Table 3. Band gap of some solids
Material	E_g (eV)
BaAl2B2O7	6.19
BaZrO3	5.3
Ag2BaSnS4	1.88
Ba2AsSbSe5	1.43
Ba2Cr4GeSe10	0.64
BaAlBO3F2	7.52
LiBa2GaS4	3.54
LiBaF3	9.8
Ba2Cd2Cu2S5	2.21
Cu2BaSnSe4	1.72